| Crystal | Band-gap energy (eV) |
|---|---|
| Cs2SnCl5.6Br0.4 | 3.87 |
| yttrium sesquichloride (Y₂Cl₃) | 1.14 |
| caesium chloride (CsCl) | 8.3 |
| chromium(III) oxide chloride | 2.8 |
| stannous chloride (SnCl₂) | 3.9 |
| CsPbBr2.1Cl0.9 | 2.47 |